Table 2. Gap of some solids
Material	Eg (eV)
CeFe2Ge2	0
dicerium trioxide	2.4
CePtAl3	0
CeSbSe2O	0.6
Ce4Si3S12	2.38
CePt	0